Rhodium(III) iodide (RhI₃) is a semiconductor whose band gap is approximately 1.2 eV. What is the band gap of CaRh₂? It has none, as it is a metal. BaRh₂P₂ is a metal, with no band gap. CeRh₃B₂ has a band gap of 0 eV. It is a metal.